Reported measurements

- YbInRh (Pnma): unit cell (measured) a = 6.93 Å, b = 4.14 Å, c = 8.49 Å, 20.3 Å³ per atom
- C11H8FN3O (Pc, 173 K): unit cell (measured) 10.0 Å³ per atom
- CdAl2S4 (I-4): unit cell (measured) a = 5.55 Å, c = 10.1 Å
- C3H9O3N2 (P21/c, 295 K): unit cell (measured) 8.8 Å³ per atom
- LiEuH3 (Pm-3m): unit cell (measured) a = 3.79 Å, 10.9 Å³ per atom
- CaTl (Pm-3m): unit cell (measured) a = 3.85 Å, 28.5 Å³ per atom
- Ag0.885Pd0.115 (Fm-3m, 186 nm): unit cell (measured) a = 4.07 Å
- YTaO4 (P2/c): unit cell (measured) 12.2 Å³ per atom
- CsGdZnSe3 (Cmcm, 153 K): unit cell (measured) a = 4.17 Å, b = 15.77 Å, c = 11.01 Å, 30.1 Å³ per atom
- CoTe(PbO3)2 (P21/c, powder, 5 K): unit cell (measured) a = 5.72 Å
- K3H2S2NO7 (P-1): unit cell (measured) 14.1 Å³ per atom
- Sr2CrWO6 (I4/m, powder, 10 K): unit cell (measured) a = 5.53 Å, c = 7.81 Å